What is the bandgap of Ca₅Al₂Sb₆? It is about 0.5 eV. LaFe₄Sb₁₂ is a metal, with no bandgap.